The band-gap energy is 1.49 eV for Nb₃Se₅Cl₇, 0 eV for Nb, 3.2 eV for K₃Li₂Nb₅O₁₅ and 0 eV for CoNb₄Si.